Some typical values of the band gap are 2.35 eV for Rb1.54Cu0.77Ti7.23O16, 1.41 eV for Cu1.85Zn0.66Cd0.44SnS4.1, 3.08 eV for Ti0.99Cu0.01O2 and 3.17 eV for Ti0.995Cu0.005O2.